Values from experiment

- Al0.42Ga0.58N (F-43m, picosecond ultrasonics): band gap (lab-measured) 4.4 eV
- Cu1.72Zn1.16Sn0.99Se4 (I-4, film, photoluminescence excitation, 4.2 K): band gap (lab-measured) 1.02 eV
- PdS2 (Pbca, powder, upper end of quoted experimental range 0.7-0.8 eV): band gap (lab-measured) 0.8 eV
- HfS2 (P-3m1, 1T octahedral layered): band gap (lab-measured) 1.96 eV
- Cu2AgBiI6 (R-3m, film, trigonal, cation-disordered, optical absorption (FTIR and PDS)): band gap (lab-measured) 2.06 eV
- AgInSe2 (I-42d, chalcopyrite, optical absorption, 300 K): band gap (lab-measured) 1.22 eV
- BiOCl (P4/nmm, optical gap): band gap (lab-measured) 3.4 eV
- GaSe (P-6m2, indirect gap, 10 K): band gap (lab-measured) 2.1 eV
- Te2Mo (P21/m, film, 1 layer, Arrhenius fit of resistance near charge neutrality): band gap (lab-measured) 0.01 eV
- CaCe2S4 (I-43d, diffuse reflectance): band gap (lab-measured) 2.15 eV
- Te3Cl2 (P21/c): band gap (lab-measured) 1.52 eV
- Sr2F2Bi0.667S2 (C2/m, powder, monoclinic modulated layered, optical absorption): band gap (lab-measured) 1.85 eV
- GaAs0.77P0.23 (F-43m, photoluminescence, 300 K): band gap (lab-measured) 1.69 eV
- BiOBr (P4/nmm, experimental value quoted from Springer Materials): band gap (lab-measured) 2.92 eV
- Ga1.7846Sn0.2154O3 (C2/m, film, transmittance and reflectance): band gap (lab-measured) 4.71 eV
- Pb0.84Sn0.16Se (Fm-3m, magneto-optical Landau level spectroscopy, 4.2 K): band gap (lab-measured) 0.01 eV
- KSrPS4 (Pnma, powder, orthorhombic, TlEuPS4 type, UV-vis diffuse reflectance, 300 K): band gap (lab-measured) 3.84 eV
- Ga2O3 (C2/m, polarised optical transmission at room temperature, along b): band gap (lab-measured) 4.79 eV
- Ni2Mo3O8 (P63mc, polar hexagonal A2Mo3O8 (kamiokite type), optical transmittance): band gap (lab-measured) 1.7 eV
- SrTiO3 (I4/mcm, perovskite, photoluminescence, 8 K): band gap (lab-measured) 3.22 eV
- Te0.4Se0.6 (P3221, film, transmittance and reflectance): band gap (lab-measured) 1.25 eV
- CdSe (P63mc, nanostructure, wurtzite, UV-vis absorption): band gap (lab-measured) 1.74 eV
- IrI3 (C2/m, powder, diffuse reflectance, 295 K): band gap (lab-measured) 1.49 eV
- Fe2O3 (R-3c, nanostructure, rhombohedral hematite (alpha), UV-vis diffuse reflectance): band gap (lab-measured) 2.2 eV